For CuRh₂S₄, the forbidden gap is zero.

RhY₃ is a metal, with no forbidden gap.

NaRhO₂ has a 1.8 eV forbidden gap.

What is the forbidden gap of PuRh₂? It has none, as it is a metal.